KSb5S8 has an energy gap of 1.82 eV. KAg3Se2 has an energy gap of around 1.0 eV.